SiMo₃ has a band gap of 0 eV. It is a metal.

Ba₂MgMoO₆ has a 2.7 eV band gap.